| Crystal | E_g (eV) |
|---|---|
| RbBe2BO3F2 | 8.18 |
| cadmium osmate (Cd2Os2O7) | 0.08 |
| dysprosium vanadate | 3.72 |
| Sb5O7I | 3.3 |
| CsTe2O6 | 1.36 |
| BiYWO6 | 2.71 |
| sodium bismuthate | 2.6 |
| Bi2O3 (α) | 2.85 |
| barium bismuth titanate | 3.3 |
| Li0.016Ni0.984O | 3.85 |